For RbZn₂BBr₂O₃, $E_g$ = 5.79 eV.

With a band gap of about 2.47 eV, Cs3Bi1.2Sb0.8Br9 is a semiconductor.